| formula | elastic constant C33 [GPa], experimental |
|---|---|
| Mg(OH)2 (P-3m1, brucite, trigonal, 300 K) | 46.3 |